| Compound | Band gap (eV) |
|---|---|
| Sr3Ti2O5F4 | 3.51 |
| SrGa2O4 | 4.7 |
| SrAlSi | 0 |
| Na2SrGeS4 | 3.8 |
| SrRbFe4As4 | 0 |
| SrPbO3 | 1.76 |
| Sr2Co(BO3)2 | 3.5 |
| Ba1.25Sr0.75ZnWO6 | 3.34 |
| Sr2Cu(ClO)2 | 2.0 |
| Bi3Sr | 0 |